Ag2Nb4O11 is a wide-gap material whose band gap is around 3.1 eV. What is the band gap of Ag3AsS3? It is 2.0 eV.